The valence and conduction bands of Cs3Sb1.48Bi0.52Cl9 are separated by 2.83 eV. The valence and conduction bands of ErNi0.96Sb are separated by 0.1 eV. Sb1.97Cr0.03Te3 possesses a gap of about 0.17 eV. PbSb is a metal (E_g = 0 eV). Pb₉Sb₈S₂₁ and Sb₅O₇I have gaps of 1.5 and 3.3 eV, respectively. Consider Cs₃Sb₂Cl₉, which has a gap of 3.0 eV. With a gap of around 0.65 eV, Ca₃AlSb₃ is a semiconductor. Bi0.6Sb1.4Te3 has a gap of about 0.18 eV. Another example is Pb₃Sb₈S₁₅, with a gap of around 1.6 eV.